For Ti0.25Zr0.75, the band gap is zero. Hg3Zr is metallic, so its band gap is 0 eV. ZrIrSb's band gap is 1.9 eV. ZrAl3 is a metal, with no band gap. Ba3Zr2S7 is a semiconductor. Its band gap is about 1.28 eV. BaHf0.365Zr0.635S3 (E_g = 1.89 eV) is a semiconductor. ZrS3 is known to have a band gap of approximately 2.1 eV. KZrCuS3 has a 1.4 eV band gap. ZrSe3 is a semiconductor with a band gap of 1.1 eV. What is the band gap of BaZr0.8Sn0.2O3? It is about 4.5 eV.